Cs3Bi1.2Sb0.8Br9 is characterized by a band gap of approximately 2.47 eV. For SnBr2, the band gap is around 3.4 eV.